{"formula": "PbSe (Fm-3m, 77 K): Hydrostatic pressure coefficient dEg/dP of the direct band gap at L of rock-salt PbSe at 77 K (negative: the gap narrows under compression)", "source": "experimental", "value [1e-6 eV/bar]": -8.6}